Bandgap
- BaZn(SeO3)2: 3.8 eV
- ZnCr2Se4: 1.28 eV
- La2TiZnO6: 3.9 eV
- MnZn(GeN2)2: 2.6 eV
- BaZnBi2: 0 eV
- Zn2InGaO5: 3.23 eV